The band gap of Co₂CrAl is 0 eV, as it is metallic.

The band gap of CeIrAl₄Si₂ is 0 eV, as it is metallic.

Al₂CdSe₄ is known to have a band gap of 2.95 eV.

AlLa is a metallic conductor, and has no band gap.

AlBMo is a metallic conductor, and has no band gap.

Y₄AlSiNO₈ exhibits a band gap of about 4.56 eV.

MnAl₃ is a metal, with no band gap.

It takes 6.2 eV to lift an electron across the band gap of AlN.

Er₂Al₃Si₂ has no band gap: it is a metal.

LaAlO₃ is an insulator whose band gap is 5.6 eV.